formula	unit cell (measured)
Rb5Au3O2 (Pbam)	a = 7.36 Å, b = 14.31 Å, c = 5.68 Å, 29.9 Å³ per atom